Table 2. Band gap of some solids
Material	E_g (eV)
NbBe2	0
BeAu	0
Be5Ir	0
BeGeN2	4.9
beryllium selenide (BeSe)	4.2
CeBe13	0